With a gap of around 4.01 eV, C8H22N2O20 is a wide-gap material.

Going from MoH2Te2O8 to H4Pb3C4Br4O4, the gap rises from 3.39 eV to 3.71 eV.

Ba1.724H2.447Cl exhibits a gap of 3.1 eV.

C4H19Cs19Hg7N4Se19 (Eg = 2.1 eV) is a semiconductor.

What is the gap of C4H10N2O4? It is approximately 5.1 eV.

The accepted value for the gap of Zn2BHO4 is around 5.33 eV.

The gap of InOOH is 3.7 eV.

For uranium rhodium germanium, the gap is zero.

Tm(FeGe)2 is a metal, with no gap.